Measured properties

[measured] MnMoO4 (C2/m): unit cell = 14.23 Å³ per atom
[measured] ZnCr2O4 (Fd-3m, cubic spinel, 300 K): unit cell = a = 8.332 Å
[measured] BaZrS3 (Pnma, powder, orthorhombic distorted perovskite (GdFeO3 type), Pnma setting): unit cell = a = 7.053 Å, b = 9.973 Å
[measured] RbCr(SO4)2 (P-3, powder, 298 K): unit cell = a = 4.785 Å, c = 8.368 Å
[measured] NbFe1.392Te3 (P21/m, 293 K): unit cell = a = 7.401 Å, b = 3.651 Å, c = 9.994 Å
[measured] CaMoO3 (Pnma): unit cell = a = 5.582 Å, b = 7.78 Å, c = 5.451 Å, 11.84 Å³ per atom
[measured] EuCrO4 (I41/amd): unit cell = a = 7.223 Å, c = 6.33 Å, 13.76 Å³ per atom
[measured] Zn0.8Cu0.2Te (F-43m, film): unit cell = a = 6.086 Å